Hg₃Zr is metallic, so its band gap is 0 eV. For Zr₅Re₂₄, the band gap is zero. The band gap in Na₂Zn₂S₃ amounts to about 3.6 eV. It takes approximately 1.57 eV to lift an electron across the band gap of Cd0.9Zn0.1Te.